La2SnSe5 is a semiconductor. Its band gap is approximately 1.65 eV. The band gap of Se (hexagonal) is about 1.8 eV. SrZnSiSe4 is a semiconductor whose band gap is 1.93 eV. Going from LaS1.86Se0.14 to Zn0.12Mn0.88Ga2Se4, the band gap rises from 2.5 eV to 2.65 eV. TlSe is characterized by a band gap of about 0.74 eV. Sb2Se3 has a 1.2 eV band gap. The band gap of CsCdTbSe3 is 2.67 eV. Cu2CeSe3 is known to have a band gap of 0.22 eV. The band gap in Cu2EuGeSe4 amounts to 1.74 eV.